| Material | Eg (eV) |
|---|---|
| EuSe | 1.8 |
| Eu2CuO4 | 1.7 |
| EuV2BiO8 | 2.64 |
| EuScCuS3 | 1.63 |
| EuNi2P2 | 0 |
| Be13Eu | 0 |